The accepted value for the band gap of FeNb₂O₆ is 2.08 eV.

FePd₃ is metallic, so its band gap is 0 eV.

Sr₂FeGe₂S₆O is a semiconductor whose band gap is 2.24 eV.

For CaFe₂O₄, $E_g$ = 1.9 eV.

FeNiSb₆ has a 0.16 eV band gap.

For FeNbO₄, $E_g$ = 2.05 eV.